Consider Pb4SCl6, which has a band gap of around 2.5 eV.

Cs2SnCl5.77Br0.23 is a wide-gap material whose band gap is 4.63 eV.

With a band gap of approximately 2.7 eV, Cd3PCl3 is a semiconductor.

The valence and conduction bands of Cs3Bi2Br6.75Cl2.25 are separated by approximately 2.67 eV.

TlCl has a band gap of around 3.2 eV.

The valence and conduction bands of C5H6ClN3O2 are separated by about 2.87 eV.